LaPt2 is metallic, so its band gap is 0 eV. The band gap of PtSbS is 0 eV, as it is metallic. The band gap of CeInPt4 is 0 eV, as it is metallic. U2Pt2In is a metallic conductor, and has no band gap. Ce3PtIn11 is a metal ($E_g$ = 0 eV). $E_g$(cesium hexabromoplatinate(IV) (Cs2PtBr6)) = 1.88 eV. Pt3Te4 is a metal, with no band gap. What is the band gap of Mn3Pt? It has none, as it is a metal. SrPt3P is a metal, with no band gap. The band gap of UPt4Au is 0 eV, as it is metallic.